What is the band gap of K₂La₂Ti₃O₁₀? It is around 3.6 eV. What is the band gap of KOs₂O₆? It has none, as it is a metal. KC₆ is a metallic conductor, and has no band gap. For KPb₂C₂O₆F, $E_g$ = 3.9 eV.